## TiSe2 (P-3m1, 110 K): Stacking-axis lattice constant c of 1T-TiSe2 under 3.12 GPa of hydrostatic pressure at 110 K, down from 6.0082 Å at 0 GPa and 300 K (the drop includes thermal contraction)
Measured results
value: 5.7481 Å

## Nb (Im-3m): Linear coefficient B in the fit a = 3.1460 Å + B·x + 0.0373 Å·x² to measured lattice parameters of bcc Mo(1-x)Nb(x), x being the Nb atom fraction from 0 to 1 (pure Nb at x = 1); positive means that replacing Nb by Mo shrinks the lattice
Measured results
value: 0.1192 Å

## Al2SiO5 (Pnnm): Mean Fe-O bond length around dilute Fe3+ replacing Al in natural andalusite from Jenipapo, Brazil (minor impurity, amount given only qualitatively), averaged over Fe on the octahedral and 5-fold Al sites; ±0.02
Measured results
value: 1.94 Å

## Mg2SiO4 (Imma, (Imma setting): Lattice constant a (Imma setting) at a hydrostatic pressure of 7.30 GPa, down from 5.698 Å at ambient pressure
Measured results
value: 5.633 Å

## Mg2SiO4 (Imma, (Imma setting): Lattice constant c (Imma setting) at a hydrostatic pressure of 7.30 GPa, down from 8.257 Å at ambient pressure
Measured results
value: 8.125 Å

## Ba(AsRu)2 (I4/mmm, 295 K): Mean (Fe,Ru)-As bond length at room temperature in Ba(Fe0.62Ru0.38)2As2, with 62% of the Ru replaced by Fe (2.402 Å in BaFe2As2)
Measured results
value: 2.409 Å

## MgO (Fm-3m, powder, 295 K): Pd-O nearest-neighbour distance around Pd (as Pd4+) dissolved on Mg sites in MgO, 0.2 wt% Pd from Pd nanoparticles heated in air at 1073 K; shorter than the host's Mg-O distance of 2.11 Å
Measured results
value: 2.04 Å

## GaPO4 (P3121): Lattice constant c of quartz-type GaPO4 compressed to 6.80(7) GPa (c shrinks under pressure while c/a rises; a is 4.6421 Å at this pressure)
Measured results
value: 10.802 Å

## In (I4/mmm, powder, 78 K): Basal edge a of the face-centred tetragonal cell (√2 times the I4/mmm a) of indium with 1 at.% Bi at 78 K; c/a rises with Bi content (1.08799 here)
Measured results
value: 4.5555 Å

## Mg2SiO4 (Imma, (Imma setting): Lattice constant b (Imma setting) at a hydrostatic pressure of 7.30 GPa, down from 11.440 Å at ambient pressure
Measured results
value: 11.312 Å

## GaPO4 (P3121): Lattice constant a of quartz-type GaPO4 compressed to 6.80(7) GPa, down from 4.9043(7) Å at ambient pressure
Measured results
value: 4.6421 Å